{"formula": "K3Ir2O6 (R-3, 290 K)", "source": "experimental", "unit cell": "a = 10.82 Å, c = 10.54 Å, 16.2 Å³ per atom"}
{"formula": "FeS (P4/nmm, tetragonal PbO-type)", "source": "experimental", "unit cell": "c = 5.04 Å"}
{"formula": "Nd2TeS2 (P-3m1)", "source": "experimental", "unit cell": "a = 4.61 Å, c = 7.7 Å, 28.3 Å³ per atom"}
{"formula": "EuFe4Cu3O12 (Im-3, 100 K)", "source": "experimental", "unit cell": "a = 7.37 Å, 10.0 Å³ per atom"}
{"formula": "AgBiS2 (Fm-3m, 298 K)", "source": "experimental", "unit cell": "a = 5.65 Å"}
{"formula": "Ca1.017Mg0.916Fe0.070Mn0.006Zn0.001Si0.995O4 (Pnma, 298 K)", "source": "experimental", "unit cell": "c = 4.82 Å"}
{"formula": "C5H7ON3S2 (P-1, 293 K)", "source": "experimental", "unit cell": "11.0 Å³ per atom"}
{"formula": "Cu6As4S9 (P1)", "source": "experimental", "unit cell": "19.2 Å³ per atom"}
{"formula": "Bi2Pd (I4/mmm)", "source": "experimental", "unit cell": "a = 3.36 Å, c = 12.98 Å, 24.5 Å³ per atom"}
{"formula": "H12C5N2O (C2/c, 200 K)", "source": "experimental", "unit cell": "8.3 Å³ per atom"}
{"formula": "UZrC2 (Fm-3m, rock salt (NaCl type), U and Zr sharing the metal site)", "source": "experimental", "unit cell": "a = 4.83 Å"}
{"formula": "LiFe6Ge5 (C2/m)", "source": "experimental", "unit cell": "13.4 Å³ per atom"}